Some typical values of the bandgap are 0 eV for AsRh, 1.8 eV for Cs3BAs2, 0.35 eV for CoAs2, 0 eV for SrPt2As2, 0 eV for CaKFe4As4, 0 eV for SrCr2As2, 1.55 eV for CdSiAs2, 0.19 eV for As0.41P0.59, 0.2 eV for FeAs2 and 0.36 eV for InAs.